ZrSSe possesses a bandgap of 1.46 eV.

Ba2As1.25Bi0.75Se5 (E_g = 1.37 eV) is a semiconductor.

E_g(Ba3SnSb2Se8) = 0.97 eV.

Ag2BaGeSe4 (E_g = 1.57 eV) is a semiconductor.